YV2Al20
Bandgap: 0 eV

VNi2Al
Bandgap: 0 eV

AlRu
Bandgap: 0 eV

Al4SiO8
Bandgap: 7.7 eV

CeAl3
Bandgap: 0 eV

CuAlSe2
Bandgap: 2.67 eV

Lu3Al5O12
Bandgap: 7.0 eV

NiAl3
Bandgap: 0 eV

SrAl2O4
Bandgap: 6.5 eV

Al8Fe4Np
Bandgap: 0 eV